HfS1.66Se0.34 is a semiconductor with a forbidden gap of 1.73 eV.

Hafnium digermanide (HfGe₂) is a metallic conductor, and has no forbidden gap.

SmHfO₂N is characterized by a forbidden gap of around 2.85 eV.

CuGe₂Hf is a metal, with no forbidden gap.

Lead hafnium oxide (PbHfO₃) has a 3.4 eV forbidden gap.

Hafnium oxide is an insulator whose forbidden gap is about 5.8 eV.

The forbidden gap in BaHf0.45Zr0.55S3 amounts to approximately 1.88 eV.

RbHfCuSe₃ is known to have a forbidden gap of 1.2 eV.

It takes around 5.0 eV to lift an electron across the forbidden gap of neodymium hafnate.

BaHf0.54Zr0.46S3 is a semiconductor whose forbidden gap is 1.94 eV.